Ba3Sc0.5In1.5O5Cu2S2
Band gap: 2.09 eV

LaPO4
Band gap: 8.7 eV

CaSnO3
Band gap: 4.4 eV

Gd3Al5O12
Band gap: 5.87 eV

Li2Ti6O13
Band gap: 3.52 eV

KZn2BO3Cl2
Band gap: 6.39 eV